The valence and conduction bands of HfS0.4Se1.6 are separated by 1.35 eV. PbTe0.55Se0.35S0.1 is characterized by a band gap of 0.32 eV.